Sr2ZnCu2(SO)2 has a wider band gap (2.7 eV) than SrNdCuS3 (1.94 eV). The band gap in CuNi(CN)4 amounts to about 2.7 eV. Another example is Cu1.97Zn0.98Ge0.09Si0.93Se4, with a band gap of 2.04 eV.